Band-gap energy
- Pb0.8Sn0.2S: 1.22 eV
- CsBa2SnS4Cl: 2.6 eV
- Li2CdSnSe4: 2.2 eV
- Cu2BaSnSeS3: 1.8 eV